formula, source, value [GPa/GPa]
"Ga2O3 (C2/m): Pressure derivative of the bulk modulus, dK/dP at zero pressure, of bulk monoclinic beta-Ga2O3 (positive = stiffens under compression), from an equation-of-state fit with K0 = 202(7) GPa", experimental, 2.4